For manganese phosphorus triselenide (MnPSe3), Eg = 2.27 eV.

Consider EuMn2P2, which has a band gap of around 0.68 eV.

Mo8P5 is a metallic conductor, and has no band gap.

YFe4P12 is a metallic conductor, and has no band gap.